DyV₂BiO₈ has a 2.66 eV energy gap.

Lu0.5Yb0.5VO4 is a wide-gap material with an energy gap of 3.66 eV.